composition, source, magnetic order
"CeRh3C (Pm-3m, a Pauli paramagnet, by magnetic susceptibility, on a polycrystal)", experimental, none
"Ce(SiPt)2 (P4/nmm, down to 0.06 K, by muon spin relaxation, on single crystals)", experimental, none
"Ni3S4 (Fd-3m, by magnetic measurements, on a sample made from aqueous solutions, at low temperature)", experimental, ferrimagnetic
"Fe3Ge (Pm-3m, by magnetisation and Mössbauer spectroscopy)", experimental, ferromagnetic